- Mn4N (Pm-3m, 295 K): unit cell (measured) a = 3.872 Å
- AsCl3 (P212121, 221 K): unit cell (measured) c = 11.331 Å
- NiAs (P63/mmc): unit cell (measured) a = 3.57 Å, c = 5.1 Å, 14.07 Å³ per atom
- Ag2H12C6N3Cl (Pna21, 293 K): unit cell (measured) a = 8.967 Å, b = 9.031 Å, c = 13.328 Å, 11.24 Å³ per atom
- V2CoH4C4N2O6 (C2/c, 293 K): unit cell (measured) 10.98 Å³ per atom
- KYbH8C4O12 (I41/a, 293 K): unit cell (measured) a = 11.35 Å, c = 8.914 Å, 11.04 Å³ per atom
- CS2 (Cmce, 143 K): unit cell (measured) a = 6.344 Å, b = 5.524 Å, c = 8.997 Å
- FePt3 (Pm-3m): unit cell (measured) a = 3.87 Å
- H18PbC6Br4N2 (Cc, 295 K): unit cell (measured) 12.51 Å³ per atom
- FeGa3 (P42/mnm): unit cell (measured) a = 6.262 Å, c = 6.556 Å
- YbNi2Sn (Fm-3m): unit cell (measured) a = 6.355 Å, 16.04 Å³ per atom
- C3H5Cl5NTa (Pna21, 293 K): unit cell (measured) a = 13.617 Å, b = 10.128 Å, c = 7.962 Å
- AsCS3BrNF6 (P-1, 198 K): unit cell (measured) 17.51 Å³ per atom
- GeS (Pnma): unit cell (measured) a = 10.47 Å, b = 3.641 Å, c = 4.297 Å, 20.48 Å³ per atom
- TbMnO3 (Pnma, 295 K): unit cell (measured) b = 7.402 Å
- Cs2NbCuSe4 (Fddd, 293 K): unit cell (measured) a = 5.804 Å, b = 14.486 Å, c = 25.418 Å, 33.39 Å³ per atom